Measured properties

Task: give the experimental result for Cu15Si4 (I-43d).
Answer: unit cell a = 9.694 Å, 11.99 Å³ per atom

Task: give the experimental result for AgCNO (Cmcm).
Answer: unit cell a = 3.88 Å, b = 10.752 Å, c = 5.804 Å

Task: give the experimental result for LiSiBO4 (I-4).
Answer: unit cell a = 4.379 Å, c = 6.778 Å

Q: What unit cell has been measured for AsS (P21/c, 293 K)?
A: 25.06 Å³ per atom.

Task: give the experimental result for YbIr2 (Fd-3m, powder).
Answer: unit cell a = 7.477 Å

Task: give the experimental result for Rb2GeSe3 (C2/m).
Answer: unit cell a = 13.885 Å, b = 7.133 Å, c = 9.984 Å

Task: give the experimental result for Lu2CdSe4 (Fd-3m).
Answer: unit cell a = 11.515 Å

Q: What unit cell has been measured for KGe (P-43n, 296 K)?
A: a = 12.784 Å, 32.65 Å³ per atom.